$E_g$(indium monoantimonide) = 0.17 eV.

RbSb has a band gap of 0.88 eV.

LaRu4Sb12 has no band gap: it is a metal.

Ca2InSbO6 has a band gap of approximately 4.5 eV.

Take the band gap of Pb3Sb8S15 to be about 1.6 eV.

Ga0.6In0.4Sb is a narrow-gap material. Its band gap is around 0.4 eV.